Measured properties

Experiment gives CoH12C4N2Cl4 (P212121, 293 K) a unit cell of a = 8.288 Å, b = 11.132 Å, c = 11.912 Å, 11.95 Å³ per atom.